NbNi₂Sn is metallic, so its bandgap is 0 eV.

Cs2SnCl2.97Br3.03 is known to have a bandgap of around 3.59 eV.

NbSn₂ has no bandgap: it is a metal.

Ba3Sn0.87Bi2.13Se8 has a bandgap of approximately 0.79 eV.